Reported measurements

composition, source, value [eV]
"Nb3Pt (Pm-3n): Activation energy (±0.2 eV) for the thermal removal of Nb/Pt antisite disorder (reordering) in splat-quenched Nb3Pt. It is a kinetic energy, read by the authors as vacancy formation plus the atomic jump barrier, and is not the antisite formation energy", measured, 3.5
"Si (Fd-3m): Single donor level (0/+) of the isolated Si vacancy, as a height above the valence-band maximum. It lies below the double donor level (negative-U order)", measured, 0.05